Table 2. Band gap of some solids
Material	Eg (eV)
CaS	4.4
CaNi₃	0
Ca₃Al₂Ge₃O₁₂	6.0
Ca	0